{"formula": "BaTi0.5Mn0.5O3 (R-3m, powder, 12R-type perovskite, hexagonal setting, 300 K)", "source": "experimental", "unit cell": "a = 5.691 Å, c = 27.915 Å"}